For Tl2SnS3, E_g = 1.44 eV. For Sr2SiS4, the energy gap is 4.35 eV. Ag2SrGeS4 is characterized by an energy gap of around 1.73 eV. EuZrS3 has an energy gap of 1.09 eV. The valence and conduction bands of GdScS3 are separated by 2.1 eV. PbTe0.6Se0.35S0.05 is a narrow-gap material. Its energy gap is around 0.31 eV. Strontium sulfide is known to have an energy gap of about 4.1 eV. The conduction band of Hg3Bi2S2Cl8 lies 3.26 eV above its valence band. The energy gap is 0.5 eV in RuSbTe, against 0.1 eV in LiAg3(RuO3)2.